Table 9. Bandgap of some solids
Material	$E_g$ (eV)
K0.8Ti1.73Li0.27O4	3.79
K3WO3F3	4.3
K2Zn3S4	3.7
K	0
K2Sn2S5	2.36
KC3	0
K4GeP4S12	3.0
Na0.2K0.8AsSe2	2.07
K2Ag2SnSe4	1.8
K0.5Bi0.5TiO3	3.01